Measured properties

formula	unit cell (experimental)
HoCuS2 (Pnma)	a = 13.37 Å, b = 3.97 Å, c = 6.27 Å, 20.8 Å³ per atom
La2Br5 (P21/m)	a = 7.89 Å, b = 4.25 Å, c = 13.42 Å
Ti4.952Si2.88Al0.168 (P63/mcm)	a = 7.46 Å, c = 5.15 Å
Na2Te2As (P212121)	a = 8.71 Å, b = 9.82 Å, c = 13.99 Å, 29.9 Å³ per atom
Ag2SO4 (Fddd)	a = 5.83 Å, b = 10.27 Å, c = 12.68 Å, 13.6 Å³ per atom
H2C2O (P21/c, 173 K)	9.1 Å³ per atom
EuNi5 (P6/mmm)	a = 4.91 Å, c = 3.95 Å, 13.7 Å³ per atom
W0.997Ir0.003B2 (P63/mmc)	a = 2.99 Å, c = 13.88 Å
CaPd2Ge2 (I4/mmm, powder, ThCr2Si2-type tetragonal, 300 K)	a = 4.32 Å, c = 9.97 Å
Tb2O3 (Ia-3)	a = 10.71 Å, 15.4 Å³ per atom
LiCu2Sn (P63/mmc, powder)	a = 4.31 Å, c = 7.62 Å
Ti3Ir (Pm-3n)	a = 5 Å, 15.6 Å³ per atom
BH3NF3 (Pbca, 95 K)	a = 7.95 Å, b = 9.22 Å, c = 8.01 Å, 9.2 Å³ per atom
Ti4FeS8 (C2/m)	17.8 Å³ per atom
Ba2CaMgAl2F14 (C2/c)	12.8 Å³ per atom
Cu1.3Zn1.7InS4 (F-43m, sphalerite, cation-disordered, 300 K)	a = 5.49 Å